SrCu2As2 is a metallic conductor, and has no bandgap.

For iron arsenide (FeAs), the bandgap is zero.

Niobium diarsenide is a metal (E_g = 0 eV).

For GaAs0.2Sb0.8, E_g = 0.68 eV.

It takes approximately 2.5 eV to lift an electron across the bandgap of tetraarsenic tetrasulfide.

CeRh2As2 is metallic, so its bandgap is 0 eV.